| Compound | Energy gap (eV) |
|---|---|
| lanthanum monoxide (LaO) | 0 |
| antimony dioxide | 3.26 |
| cobalt chromite | 2.5 |
| dipraseodymium trioxide (Pr₂O₃) | 3.8 |
| NdCuO₂ | 3.14 |
| C₂₂H₂₂N₂O₂S₂ | 2.73 |
| niobia (Nb₂O₅) | 3.4 |
| MgCu₂O₃ | 1.0 |
| Ba₂Mn₂Sb₂O | 0.59 |
| PrO₂ | 2.0 |